| Material | Bandgap (eV) |
|---|---|
| Ba2FeBiS5 | 1.28 |
| FeSi2 | 0.85 |